Take the bandgap of CsBa2SnS4Cl to be 2.6 eV.

What is the bandgap of CsCuBr3? It is 1.8 eV.

The bandgap of Cs2SnCl5.77Br0.23 is approximately 4.63 eV.

Consider Cs2FeP2Se6, which has a bandgap of approximately 2.02 eV.

The conduction band of Cs3Sb0.26Bi1.74Cl9 lies about 2.95 eV above its valence band.

CsF is known to have a bandgap of around 9.9 eV.